Experimental results

[measured] CsPbCl3 (Pm-3m): melting point = 888 K